lithium orthothiostannate
Band gap: 3.54 eV

lithium gallium diselenide
Band gap: 3.57 eV

lithium chloride
Band gap: 9.4 eV

lithium iridate
Band gap: 0.34 eV

lithium ruthenate (Li₂RuO₃)
Band gap: 0.11 eV

lithium hexatitanate (Li₂Ti₆O₁₃)
Band gap: 3.52 eV

LiLu(MoO₄)₂
Band gap: 3.58 eV

Li₂In₂SiS₆
Band gap: 3.61 eV

Li₃Ge₃Se₆
Band gap: 2.08 eV

Li₄MgGe₂S₇
Band gap: 4.12 eV